Experimental results

NiP2H14O12 (P21/c, 223 K) | experimental | unit cell 9.2 Å³ per atom
Mg2Ni0.6Co0.4 (P6222) | experimental | unit cell a = 5.22 Å, c = 13.32 Å